Vanadium disilicide (VSi2) has a gap of 0 eV. It is a metal. Calcium pyrovanadate (Ca2V2O7) exhibits a gap of 2.67 eV.